The accepted value for the band gap of magnesium silver antimonide (MgAgSb) is around 0.16 eV. For LaAg, the band gap is zero. The band gap of AgBi is 0 eV, as it is metallic. What is the band gap of CdAg? It has none, as it is a metal. For AgFeSe₂, the band gap is about 0.23 eV. Ag₂Mo₃Te₃O₁₆ has a band gap of 2.85 eV.